Pb14As6S23 has a wider band gap (1.38 eV) than Zn3As2 (0.93 eV). CaNi2As2 is metallic, so its band gap is 0 eV. How wide is the band gap in IrAs2? It's 1.0 eV. PrFe4As12 has a band gap of 0 eV. It is a metal. With a band gap of 0.9 eV, ZnAs is a semiconductor. GaP0.5As0.5 (Eg = 2.03 eV) is a semiconductor. KCo2As2 is metallic, so its band gap is 0 eV. Consider LiAsSe2, which has a band gap of approximately 1.06 eV. For FeAsSe, Eg = 0.6 eV.